Some typical values of the band-gap energy are 0.24 eV for Bi1.5Sb0.5Te1.7Se1.3 and 1.0 eV for LaOBiS₂.